Band gap
- GaTe0.6Se0.4: 1.78 eV
- silver gallium germanium sulfide: 2.8 eV
- silver gallium ditelluride: 1.32 eV
- ZnGeGaN3: 3.03 eV
- Zn0.51Mn0.49Ga2Se4: 2.38 eV
- CsGaSe3: 2.17 eV
- AgGa0.5In0.5Se2: 1.4 eV
- Ga4SnSe7: 2.55 eV
- Ag0.5Ga0.5Ge0.5Se2: 1.86 eV
- elemental gallium (Ga): 0 eV